[measured] In2O3 (Ia-3): Approximate solubility limit of Ge in bulk In2O3: the Ge content above which In2Ge2O7 inclusions form: value = 0.5 at.% Ge